ScAu is a metal, with no gap. Sc₃Rh is a metal, with no gap. CsSc(SeO₃)₂ is characterized by a gap of 5.2 eV. Scandium digermanide (ScGe₂) is a metal ($E_g$ = 0 eV). For NaScTe₂, $E_g$ = 1.2 eV. How wide is the gap in ScV0.3P0.7O4? It's approximately 3.94 eV. ScPdSb has a 0.23 eV gap. PdSc is a metal, with no gap. Ru₂Sc has a gap of 0 eV. It is a metal. ScPt₂ is metallic, so its gap is 0 eV.